The band gap in Cu0.88Ag0.1InTe2 amounts to 0.96 eV.

What is the band gap of Ag2ZnSiS4? It is about 3.28 eV.

The accepted value for the band gap of AgF is around 2.8 eV.

What is the band gap of BiAgOS? It is 1.5 eV.

AgTlTe2 has a 0.6 eV band gap.

AgAlP2Se6 is a semiconductor. Its band gap is 2.42 eV.